Experimental results

compound & method & value [kA/m] \\
\hline
Co (P63/mmc, film, 2 nm): Saturation magnetisation of a 2 nm Co film with 25% Au, down from 1690 kA/m for the same film without Au & experiment & 982 \\
Fe (Im-3m, powder): Change in the hyperfine magnetic field at an Fe nucleus (not the moment itself) caused by one Mg atom among its nearest neighbours, in bcc Fe with up to 5-7 at.% dissolved Mg; negative means a weaker field than at Fe with no Mg neighbour & experiment & -1760 \\